Experimental results

W0.95Nb0.05Se2 (P63/mmc) by measurement -> unit cell a = 3.295 Å, c = 12.94 Å
Co2ZrSn (Fm-3m) by measurement -> unit cell a = 6.249 Å
LiRhMnO4 (Fd-3m, powder, cubic spinel, Rh/Mn disordered on the B site, 300 K) by measurement -> unit cell a = 8.319 Å
LiAl2Pd (Fm-3m) by measurement -> unit cell a = 6.046 Å, 13.81 Å³ per atom